Task: give the experimental result for Nd2SO2 (P-3m1, powder).
Answer: formation enthalpy -1730 kJ/mol

Task: give the experimental result for ScNi2 (Fd-3m, give or take 0.024, by direct synthesis calorimetry).
Answer: formation enthalpy -129 kJ/mol